The accepted value for the band gap of cadmium thiogermanate is 2.52 eV.

E_g(zirconium trisulfide) = 2.1 eV.

The valence and conduction bands of Sr₃Sc₂Cu₂S₂O₅ are separated by 3.14 eV.

CaCe₂S₄ possesses a band gap of 2.15 eV.

K₃GeS₃(OH)(H₂O) is characterized by a band gap of 3.7 eV.

The accepted value for the band gap of Na₈Sn₂(Ge₂S₆)₂ is 2.06 eV.